Gap
- ZnIn2S4 (hexagonal): 2.29 eV
- ZnAl2S4: 3.42 eV
- ZnGa6Pb5S15: 2.32 eV
- ZnCdSe2: 2.1 eV
- ZnTe: 2.26 eV
- Cu2ZnSnS1.84Se2.16: 1.27 eV